UPtGa is a metal ($E_g$ = 0 eV). UNi₂ is a metal, with no energy gap. For UIrGa, the energy gap is zero. Ru₂UZn₂₀ is a metal, with no energy gap. UPd₂Al₃ is metallic, so its energy gap is 0 eV. What is the energy gap of UAsS? It has none, as it is a metal. UO₃ has a 2.3 eV energy gap. The energy gap of UNi₂In is 0 eV, as it is metallic. The energy gap of U₂RhIn₈ is 0 eV, as it is metallic. UPdSb is a metal, with no energy gap.